Band gap
- Cr₃Rh: 0 eV
- LaRh₂As₂: 0 eV
- RhTeCl: 0.7 eV
- CeRhSn₂: 0 eV
- B₄Rh₄Tm: 0 eV
- Rh: 0 eV